For Hg3TaF6, the band gap is zero. VTa3S6 is a metal, with no band gap. TaTe2 has a band gap of 0 eV. It is a metal. Ag2Ta4O11 is a wide-gap material. Its band gap is 3.9 eV. With a band gap of 1.9 eV, LaTaO2N is a semiconductor. NaTaO3 has a wider band gap (4.0 eV) than Rb3Ta2AsS11 (2.21 eV). Rb6Ta4S25 is a semiconductor whose band gap is approximately 2.35 eV. Ta7Fe3B8 has a band gap of 0 eV. It is a metal. Consider Ba2ScTaO6, which has a band gap of 4.66 eV.